Going from MoWS4 to CuInS2, the band gap rises from 1.4 eV to 1.53 eV.

The valence and conduction bands of SrFBiS2 are separated by 1.07 eV.

Na2SrSiS4 has a band gap of 3.87 eV.

LaMo6S8 has a band gap of 0 eV. It is a metal.

C20H6F12N2S2 is a semiconductor whose band gap is 2.91 eV.